CuCrO2
Band gap: 3.2 eV

VMoO5
Band gap: 1.6 eV

CsBe2BO3F2
Band gap: 8.23 eV

CrNbO4
Band gap: 2.39 eV

Na2Ca2(CO3)3
Band gap: 6.05 eV

BaNb2P2O11
Band gap: 3.55 eV